Table 4. Band gap of some solids
Material	$E_g$ (eV)
ZnBi2O6	1.8
cerous oxide	2.4
lithium iodate (LiIO3)	4.37
Cu2OSeO3	2.5